Reported measurements

MgO (Fm-3m): isothermal Anderson-Grüneisen parameter δT = dln(thermal expansion coefficient)/dln(volume) (positive where compression lowers the expansion coefficient), as one mean over a wide range of temperature, from the bulk modulus's measured fall on heating | measured | value 4.91 1
Cu (Fm-3m, 295 K): Ratio R(p)/R(1 atm) of copper's electrical resistance at a pressure of 20,000 kg/cm2 (1.96 GPa) to that at one atmosphere, at room temperature; below 1 means that it falls under pressure. A resistance ratio, not corrected for the change of dimensions | measured | value 0.965 1
NiH (Fm-3m, powder, gamma2, fcc metal lattice with octahedral H (rocksalt), 300 K): B0' freely refined, third-order Birch-Murnaghan | measured | value 3.8 1
TiN (Fm-3m, powder): Mode Grüneisen parameter (-dln(frequency)/dln(volume)) of the transverse optical (TO) band in the Raman spectrum of rock-salt TiN, compressed up to about 60 GPa; positive means the frequency rises under compression; uncertainty 0.04 | measured | value 0.93 1
SiO2 (P3121): First (largest) principal g factor of the single unpaired electron of the singly positive oxygen vacancy (E'1 centre) in alpha-quartz; the spin sits in an sp3 orbital of one Si atom and its moment is g/2 Bohr magnetons | measured | value 2.0018 1
SrNbO3 (Pm-3m, film): Axial ratio c/a (1 = cubic, above 1 = c longer than a) of a relaxed epitaxial SrNbO3 film with 60% of the Nb replaced by Ti; a slight tetragonal distortion, seen only at 50% and 60% Ti in a series whose other films were cubic | measured | value 1.0057 1
SiO2 (P3121): Third (smallest) principal g factor of the single unpaired electron of the singly positive oxygen vacancy (E'1 centre) in alpha-quartz; the spin sits in an sp3 orbital of one Si atom and its moment is g/2 Bohr magnetons | measured | value 2.0003 1
CeO2 (Fm-3m, powder, fluorite): dB/dP | measured | value 4.4 1